For Ti4Ir2O, the forbidden gap is zero.

Consider Sr3Ti2O5F4, which has a forbidden gap of 3.51 eV.

The accepted value for the forbidden gap of Cs4HgSe4HO0.5 is 1.7 eV.

What is the forbidden gap of Ba3Si6O12N2? It is 5.25 eV.